| Material | Eg (eV) |
|---|---|
| Cs2SnI2Cl2 | 2.62 |
| Cs2BiAgCl6 | 2.77 |
| CdCl2 | 6.4 |
| CsAgCl2 | 4.17 |
| Li6PS5Cl | 3.88 |
| CsSnBr2Cl | 2.1 |